Laboratory data

Measurements on FeF2 (P42/mnm, powder, rutile, for Fe) yield an ordered moment of 4.05 μB.

By experiment, one obtains for CsMnF4 (P4/n, powder, for Mn, 2.2 K) an ordered moment of 4 μB.